When Cd4Cu7As (Pnnm, 293 K) is measured, the unit cell is a = 7.125 Å, b = 9.883 Å, c = 5.09 Å, 14.93 Å³ per atom.